Laboratory data

## Mn2AlB2 (Cmmm, powder, 8 K): Ferromagnetic component of the canted ordered moment, averaged over the mixed Mn/Fe site, with 81% of the Mn in Mn2AlB2 replaced by Fe
Lab-measured results
value: 1.07 muB per metal atom

## Mn2AlB2 (Cmmm, 5 K): Saturation magnetization at 5 K, averaged per Mn or Fe atom, with 69% of the Mn in Mn2AlB2 replaced by Fe
Lab-measured results
value: 0.71 muB per metal atom

## Fe3Ge (Fm-3m): Ferromagnetic moment per metal atom (mean over Fe and Ni) of bcc-based cubic (Fe1-xNix)3Ge with 15% of the Fe replaced by Ni (x = 0.15); it falls with more Ni, to 1.2 muB at x = 0.5
Lab-measured results
value: 1.6 muB per metal atom